Measured properties

- CsNiCl3 (P63/mmc, 295 K): Tensile stress arising in the basal plane per unit tensile strain along [0001] with the plane held unstrained (stiffness C13; positive means a free crystal contracts in the plane when stretched along c), at 295 K; uncertainty 0.2: value (experimental) 1 1e11 dyn/cm2